The energy gap of Pd3B is 0 eV, as it is metallic. PdPAs is a narrow-gap material with an energy gap of around 0.45 eV. UPd2Sn is a metal, with no energy gap. The energy gap of Li2PdO3 is 2.29 eV. For Pd2HfIn, the energy gap is zero. K2PdCl4 (E_g = 1.83 eV) is a semiconductor.